Band gap
- BaNb2P2O11: 3.55 eV
- NaGe3P3: 2.06 eV
- Mg3P2: 1.6 eV
- LaFe4P12: 0 eV
- KAgPSe3: 2.39 eV
- Na3PS4: 4.05 eV
- Rb2CdP2Se6: 2.58 eV
- Ca2CdP2: 1.98 eV
- AgHgPS4: 2.63 eV
- CeCd3P3: 0.75 eV